Experimental results

| compound | saturation moment per atom [μB], lab-measured |
|---|---|
| Lu2Co17 (P63/mmc) | 1.453 |
| MnPRh (P-62m, 2 K) | 1.067 |
| Fe1.5Co1.5Si (Fm-3m, 1.8 K) | 1.405 |
| Mn0.965CoGe (Pnma, 5 K) | 1.215 |
| Ba0.5La0.5CoO3 (P4/mmm, 5 K) | 0.4 |
| GdMn3.5Cr2.5Sn6 (P6/mmm, 4.2 K) | 0.2077 |
| Mn0.8Co0.2NiSi (Pnma, 5 K) | 0.7589 |
| FeCo2Ge (Fm-3m, polycrystal) | 1.525 |
| Pr5Co19B6 (P6/mmm) | 0.79 |
| CeCuSn (P63mc, 5 K) | 0.3333 |
| KCoAsO4 (R-3, powder, 2 K) | 0.3143 |
| CeCuSn (P63/mmc, 5 K) | 0.3333 |
| CuAs2O4 (P42/mbc, tetragonal trippkeite (schafarzikite type), 1.85 K) | 0.15 |
| Cu0.5Fe2.5O4 (Fd-3m, 10 K) | 0.7143 |
| GdNi2B2C (I4/mmm, 1.5 K) | 1.2 |
| GdNi2.4Fe0.6 (R-3m, 2 K) | 1.365 |
| MnPt5As (P4/mmm, powder, tetragonal MgPt5As-type, 1.8 K) | 0.5059 |
| Co2.1Mn0.9Si (Fm-3m, Heusler) | 1.15 |
| FeCl2 (R-3m, 4.2 K) | 1.467 |
| Tb3Co11B4 (P6/mmm) | 0.8611 |
| GdCdPd (P-62m, 4.2 K) | 2.433 |
| CeRuSn (C2/m, monoclinic CeCoAl-type 3c superstructure, along c, 1.8 K) | 0.2367 |
| GdRh3C (Pm-3m, powder, cubic perovskite) | 1.402 |
| NiRuMnSn (Fm-3m, L2_1-type with Ni/Ru disorder on 4c/4d, 3 K) | 0.4425 |
| Co0.2Mn0.8B (Pnma) | 0.6256 |
| Co0.4Fe2.6O4 (Fd-3m, nanostructure, cubic spinel, 5 K) | 0.5001 |
| EuS (Fm-3m, powder, 0 K) | 3.4 |
| KTmSe2 (R-3m, along c, 2 K) | 1.55 |
| Fe0.75Pt0.25 (Fm-3m) | 2.27 |
| ZrZn2 (Fd-3m) | 0.05667 |
| La(MnGe)2 (I4/mmm, 10 K) | 0.624 |
| AlVCo2 (Pm-3m, 18 nm, 20 K) | 0.415 |